Cs2NaVCl6 is a semiconductor whose band gap is 2.64 eV.

CsSnBr2Cl is a semiconductor with a band gap of 2.1 eV.

Cs2SnCl4.25Br1.75 is a wide-gap material. Its band gap is 3.77 eV.

$E_g$(NaBa4Ge3S10Cl) = 3.49 eV.

Y2C2Cl2 is a metal ($E_g$ = 0 eV).

What is the band gap of RhSeCl? It is 1.4 eV.

C16H24Cl4CuN2 is a semiconductor whose band gap is about 2.53 eV.

Pb4SCl6 is known to have a band gap of approximately 2.5 eV.

The band gap in caesium chloride (CsCl) amounts to 8.3 eV.

CsPb2Cl1.77Br3.23 is characterized by a band gap of 3.91 eV.